Experimental results

Sr3Ru2O7 (Ccce, surface, (001) face, double-layered Ruddlesden-Popper, 86 K): in-plane rotation angle of surface RuO6 octahedra (rigid octahedra assumed) | measured | value 10.5 deg